Experimental results

- LiNiO2 (R-3m, with a little nickel in lithium's place, from the magnetic susceptibility, on a powder): Curie-Weiss temperature (experimental) 29 K
- Cs2ReCl6 (Fm-3m, by SQUID magnetometry, on a polycrystalline sample): Curie-Weiss temperature (experimental) -45.5 K